For Bi2Ir, the band gap is zero.

Bi3Re3O11 is a metal (E_g = 0 eV).